DyMo₆Se₈ is a metal, with no band gap. RbAgSe₄ possesses a band gap of about 1.58 eV. For SnS0.4Se1.6, the band gap is 1.41 eV. It takes 2.22 eV to lift an electron across the band gap of Hg₃Se₂Br₂. The conduction band of CsZnErSe₃ lies about 2.63 eV above its valence band. What is the band gap of ZnCu1.6Ag0.4SnSe4? It is 0.95 eV.